Cs2SnCl4.86Br1.14 is a wide-gap material with a band gap of about 4.03 eV. For cesium cadmium trichloride, the band gap is approximately 4.75 eV. CsMg0.25W1.75O6 is a wide-gap material. Its band gap is 3.5 eV. The accepted value for the band gap of CsTl0.84Cl3 is about 2.5 eV. E_g(Cs2InAgBr6) = 2.36 eV. Consider cesium nickel chloride, which has a band gap of about 3.51 eV.